Some typical values of the band-gap energy are 2.47 eV for CsCdSmSe3, 0 eV for copper diselenide, 0.29 eV for Cu2.95SbSe4, 1.79 eV for In1.2Ga0.8HgSe4, 1.73 eV for HfS1.6Se0.4 and 1.92 eV for Cs2MgSn3Se8.